formula, source, unit cell
Cs2TeI6 (Fm-3m), measured, a = 11.7 Å
Ba2TaFeO6 (Pm-3m), measured, a = 4.06 Å
TbCd2 (P6/mmm), measured, "a = 4.905 Å, c = 3.45 Å, 23.96 Å³ per atom"
"Cd0.98Cu0.02O (Fm-3m, film)", measured, a = 4.685 Å
Ni3S4 (Fd-3m), measured, a = 9.471 Å
Si2N2O (Cmc21), measured, "a = 8.871 Å, b = 5.491 Å, c = 4.85 Å, 11.81 Å³ per atom"
"C16H14CoN4O2S2 (P-1, 293 K)", measured, 11.77 Å³ per atom
"NiO (Fm-3m, rock-salt)", measured, a = 4.177 Å
CuS (P63/mmc), measured, "a = 3.796 Å, c = 16.382 Å, 17.04 Å³ per atom"
"C32H22Br2O2 (P-1, 153.1 K)", measured, "a = 7.904 Å, b = 9.186 Å, c = 9.414 Å"
YbTiTaO6 (Pbcn), measured, "a = 14.54 Å, b = 5.501 Å, c = 5.129 Å"
Sr2CuWO6 (I4/m), measured, "a = 5.429 Å, c = 8.415 Å, 12.40 Å³ per atom"